The bandgap is 3.6 eV for Ba2CaWO6 and 2.19 eV for Ca2FeClO3.